Experimental results

| composition | unit cell, measured |
|---|---|
| CsYbSe2 (P63/mmc, 298 K) | c = 16.55 Å |